Measured properties

[lab-measured] Co (P63/mmc, film): Higher-order (sin^4) surface magnetic anisotropy constant of bare Co films on Ir(111), the coefficient of 1/thickness in that anisotropy term; sum of the free surface and the Co/Ir interface, negative opposes the bulk term: value = -0.03 mJ/m2